The accepted value for the bandgap of copper indium sulfide (CuInS2) is about 1.53 eV. Ce2CoIn8 is a metallic conductor, and has no bandgap. Another example is Al0.66In1.34Se3, with a bandgap of approximately 2.2 eV. In(PO3)3 is known to have a bandgap of 5.6 eV. $E_g$(Bi2InTaO7) = 2.81 eV. The bandgap of YPtIn is 0 eV, as it is metallic.